Table 9. Band gap of some solids
Material	E_g (eV)
CaPtSi₃	0
PtSbS	0
Pt₂Y₃	0
GePt	0
Ce₃PtIn₁₁	0
Cu₃Pt	0